Reported measurements

| composition | band gap [eV], measured |
|---|---|
| Sr3Sc2Cu2S2O5 (I4/mmm) | 3.1 |
| Sb1.97Cr0.03Te3 (R-3m, scanning tunnelling spectroscopy of bulk band edges away from dopants, 4.8 K) | 0.17 |
| Hg0.825Cd0.175Te (F-43m, zinc blende, far-infrared magneto-absorption with simplified Kane model fit, 2 K) | 0.01 |
| GaSe (R3m, photoluminescence peak, 295 K) | 2.01 |
| EuCdGeS4 (Ama2) | 2.5 |
| Cs2NaFeCl6 (Fm-3m) | 2.07 |
| SnI2 (P-3m1, monolayer, layered 2H-PbI2 type (1T) monolayer, scanning tunnelling spectroscopy) | 2.94 |
| ZnIn2S4 (P63mc, nanostructure, hexagonal, UV-vis diffuse reflectance) | 2.48 |